Cu0.2Ag0.8InTe2's band gap is around 0.93 eV.

Cs₂In₂Cl₆ possesses a band gap of 3.0 eV.

The accepted value for the band gap of Ba₂In₂Si₃O₁₀S is 4.64 eV.

InAs0.76P0.24 is a semiconductor. Its band gap is 0.61 eV.